formula & method & ordered moment [μB] \\
\hline
CsFeO2 (Pbca, powder, for Fe) & experiment & 3.9 \\
Ba2PrRuO6 (P21/c, powder, for Pr, 7 K) & experiment & 2.2 \\
Cu2FeGeS4 (I-42m, give or take 0.3, at 4.2 K, by neutron diffraction, on a powder, for Fe) & experiment & 3.5 \\
Ba2IrO4 (I4/mmm, for Ir) & experiment & 0.34 \\
CrSb (P63/mmc, for Cr, 1.5 K) & experiment & 2.5 \\
Ca4IrO6 (R-3c, powder, for Ir, 4 K) & experiment & 0.42 \\
Nd2NaOsO6 (P21/c, powder, double perovskite, for Nd) & experiment & 1.6 \\
Fe2.64GeTe2 (P63/mmc, hexagonal layered van der Waals, for Fe, 2 K) & experiment & 1 \\
Tb2Sn2O7 (Fd-3m, give or take 0.1, at 0.1 K, by neutron diffraction, on a powder, for Tb) & experiment & 5.9 \\
Mn3B4 (Immm, the larger of two Mn sites' saturated moments, by neutron diffraction, for Mn) & experiment & 2.9 \\
HoRhIn5 (P4/mmm, for Ho) & experiment & 7.6 \\
BaFe2S2O (Pmmn, powder, for Fe, 1.8 K) & experiment & 3.2 \\